Band gap
- trimagnesium diantimonide (Mg3Sb2): 0.82 eV
- ErPdSb: 0.28 eV
- antimony selenoiodide: 1.7 eV
- Cs3Bi1.6Sb0.4Br9: 2.52 eV
- IrAsSb: 0.4 eV
- chromium antimony triselenide (CrSbSe3): 0.7 eV